erbium
Band gap: 0 eV

CeErS₃
Band gap: 1.3 eV

ErNi0.96Sb
Band gap: 0.1 eV

SrEr₂S₄
Band gap: 3.54 eV

EuGa₂Te₄
Band gap: 1.1 eV

Eu(MgBi)₂
Band gap: 0.3 eV